Band-gap energy
- Cu2ZnSn0.3Ge0.7S4: 1.98 eV
- RbZnAgS2: 2.05 eV